Another example is thallium monochloride, with a band gap of about 3.2 eV.

Cesium chloride has a 8.3 eV band gap.

Dysprosium oxychloride's band gap is about 5.72 eV.

How wide is the band gap in Sb₄Cl₂O₅? It's approximately 3.4 eV.